Nb4NiSi has no band gap: it is a metal. Holmium nickel borocarbide is a metallic conductor, and has no band gap. With a band gap of approximately 3.2 eV, barium nickel tungstate (Ba2NiWO6) is a wide-gap material. Yb2Ni12P7 is a metal, with no band gap.